Rb7Sb3Cl16 has a 3.27 eV energy gap. How wide is the energy gap in Sb4Cl2O5? It's about 3.4 eV. The accepted value for the energy gap of CuHgSCl is about 1.52 eV. The valence and conduction bands of Cd4P2Cl3 are separated by about 2.21 eV. For Bi2ClIO2, Eg = 1.86 eV. What is the energy gap of cerium(IV) oxide? It is 3.2 eV.